The forbidden gap in barium bismuth titanate (BaBi4Ti4O15) amounts to approximately 3.3 eV. Going from tetravanadium heptoxide to SrGeO3 (Pm-3m), the forbidden gap rises from 0.15 eV to 2.7 eV. LaBiFe2O6 is known to have a forbidden gap of about 2.17 eV. The valence and conduction bands of lanthanum stannate are separated by 4.5 eV. For zinc molybdenum oxide (ZnMoO4), Eg = 3.22 eV.